Manganese disulfide (MnS₂) is known to have a band gap of around 2.0 eV. AgYSiS₄ is characterized by a band gap of 3.18 eV. With a band gap of around 1.95 eV, CdIn₂Se₂S₂ is a semiconductor. Eg(Cu2ZnSn0.5Si0.5S4) = 1.7 eV. La₃AsS₅Br₂ (Eg = 2.83 eV) is a semiconductor. Another example is BaHf0.331Zr0.669S3, with a band gap of 1.88 eV. With a band gap of 1.0 eV, vanadium tetrasulfide (VS₄) is a semiconductor. It takes about 2.43 eV to lift an electron across the band gap of thulium(III) sulfide. AgBi(PS₃)₂ possesses a band gap of approximately 1.7 eV. For strontium gallium sulfide, Eg = 4.4 eV.